The gap of Zr5Sb3 is 0 eV, as it is metallic. Consider Ba4SiSb2Se11, which has a gap of 1.43 eV. Ti0.95Sb0.05O2's gap is around 3.1 eV. The gap of Sm4GaSbS9 (2.23 eV) is narrower than that of K2SbF2Cl3 (4.01 eV). Sb2PbO6 is a wide-gap material whose gap is 3.54 eV. Sb4Br2O5 possesses a gap of 3.4 eV. The gap in Tl3SbS3 amounts to about 1.8 eV. Cs3Bi1.34Sb0.66Br9 exhibits a gap of about 2.49 eV. Take the gap of MnSb2S4 to be about 1.0 eV.